Bandgap
- La₃SnGa₅O₁₄: 4.6 eV
- CaLa₄Ti₄O₁₅: 3.79 eV
- Li₂ZrTeO₆: 4.06 eV
- Pr₂TeO₆: 3.7 eV
- KH₃(SeO₃)₂: 4.88 eV
- beryllium silicate (Be₂SiO₄): 8.5 eV